| Crystal | E_g (eV) |
|---|---|
| Ti0.997V0.003O2 | 3.16 |
| TbV2BiO8 | 2.62 |
| V3Ir | 0 |
| lithium orthovanadate | 3.87 |
| vanadium triiodide | 0.7 |
| V3As | 0 |